Values from experiment

[measured] NaGe (P21/c, powder): unit cell = a = 12.296 Å, b = 6.703 Å, c = 11.419 Å
[measured] Nd2Fe14.87Cr2.13C0.71 (R-3m, rhombohedral Th2Zn17-type, C in 9e interstitial site, hexagonal setting, 300 K): unit cell = a = 8.645 Å, c = 12.484 Å
[measured] CaSn0.97Ti0.03SiO5 (C2/c, 298 K): unit cell = a = 6.667 Å, b = 8.893 Å, c = 7.152 Å
[measured] Ca3Al2N4 (P21/c, 293 K): unit cell = 13.71 Å³ per atom
[measured] CaMnSi (P4/nmm, powder, 300 K): unit cell = c = 7.149 Å
[measured] TiGePd (P-62m, 293 K): unit cell = a = 6.603 Å, c = 3.7 Å, 15.52 Å³ per atom
[measured] GdMn6Ge6 (P6/mmm): unit cell = a = 5.242 Å, c = 8.184 Å
[measured] Cr0.8V0.2O2 (P42/mnm): unit cell = c = 2.896 Å
[measured] AlH3 (Pnnm, 293 K): unit cell = a = 5.381 Å, b = 7.356 Å, c = 5.775 Å, 9.52 Å³ per atom
[measured] AgNbO3 (Pbcm, polycrystal, 295 K): unit cell = a = 5.547 Å, b = 5.604 Å, c = 15.642 Å
[measured] Cu0.1Zn0.9Cr2Se4 (Fd-3m, 295 K): unit cell = a = 10.483 Å
[measured] Pd0.9073Rh0.0927 (Fm-3m): unit cell = a = 3.881 Å
[measured] K3H2S2NO7 (P-1): unit cell = 14.07 Å³ per atom
[measured] PrFe0.67Ru0.33AsO (P4/nmm, tetragonal ZrCuSiAs type, 300 K): unit cell = a = 4.012 Å, c = 8.528 Å
[measured] Sr0.55Ca0.45CuO2 (Cmcm, 296 K): unit cell = a = 3.443 Å, b = 16.086 Å, c = 3.864 Å
[measured] C14H12CdN8S2 (P-1, 296 K): unit cell = 12.01 Å³ per atom
[measured] Sn2OF2 (C2/m): unit cell = 18.87 Å³ per atom
[measured] NaSc(GeO3)2 (C2/c): unit cell = a = 10.168 Å, b = 9.158 Å, c = 5.567 Å
[measured] Cu2ZnSnS4 (I-4, powder): unit cell = a = 5.432 Å
[measured] RbC4O3N2H4Br (P21/c, 293 K): unit cell = 13.48 Å³ per atom
[measured] LiMo3P3O16 (P-1): unit cell = 12.80 Å³ per atom
[measured] RbZn2BBr2O3 (R32, 293 K): unit cell = a = 4.982 Å, c = 29.2 Å
[measured] AlAg4 (Fm-3m): unit cell = a = 4.062 Å
[measured] Ta (P42/mnm, tetragonal beta-uranium type): unit cell = a = 10.194 Å, c = 5.313 Å
[measured] KBa4AuC4O4 (I4/mmm): unit cell = a = 5.937 Å, c = 15.242 Å, 19.19 Å³ per atom
[measured] Li2B2S5 (Cmcm): unit cell = a = 15.864 Å, b = 6.433 Å, c = 6.862 Å, 19.45 Å³ per atom
[measured] C10H7Br2NO2 (P-1, 120 K): unit cell = 11.87 Å³ per atom
[measured] BaSi6N8O (Imm2): unit cell = a = 8.063 Å, b = 9.665 Å, c = 4.831 Å
[measured] Li2MnO3 (C2/m): unit cell = 8.24 Å³ per atom
[measured] Sb2S3 (Pnma, 128 K): unit cell = a = 11.292 Å, b = 3.828 Å, c = 11.205 Å, 24.22 Å³ per atom
[measured] CdCo3N (Pm-3m): unit cell = a = 3.842 Å, 11.34 Å³ per atom
[measured] H6C5Br2N2 (Cmce, 293 K): unit cell = a = 6.923 Å, b = 11.616 Å, c = 19.413 Å, 13.01 Å³ per atom